The band gap is 2.2 eV for K2CdSnS4, 0.5 eV for K0.8Fe1.6Se2, 0 eV for K2Cr3As3, 4.1 eV for K2BaP2S6, 2.21 eV for K3Ta2S11 and 3.8 eV for K2SrTa2O7.